composition	highest zone-centre phonon (experimental) [cm⁻¹]
WF5 (C2/m, powder, 295 K)	751
Sm2O3 (Ia-3, powder)	554